Li₆PS₅I possesses an energy gap of 3.91 eV. Consider BiOI, which has an energy gap of approximately 1.79 eV. How wide is the energy gap in IrI₃? It's 1.49 eV. Another example is SbI₃, with an energy gap of 2.3 eV. BiSeI has an energy gap of approximately 1.32 eV. How wide is the energy gap in Pb0.1Cd0.9I2? It's around 2.96 eV.